The band gap is 0.28 eV for YMoB4, 1.28 eV for YMnO3, 3.15 eV for KYGeS4, 10.3 eV for LiYF4, 0.2 eV for YCrB4 and 3.8 eV for CsYSiS4.